Reported measurements

## TiO2 (C2/m, nanostructure): Volume of the conventional monoclinic cell (8 formula units) of TiO2(B) with 6% of Ti replaced by Zr, up from 279.394 A^3 in the undoped sample
Lab-measured results
value: 281.09 A^3